composition, source, unit cell
"C5H6O3N2 (P21/c, 120 K)", measured, 9.71 Å³ per atom
"FePt (P4/mmm, film, 50 nm)", measured, c = 3.719 Å
YbZnSn (P63mc), measured, "a = 4.649 Å, c = 7.476 Å, 23.32 Å³ per atom"
KNb4O6 (P4/mmm), measured, "a = 4.14 Å, c = 8.256 Å, 12.86 Å³ per atom"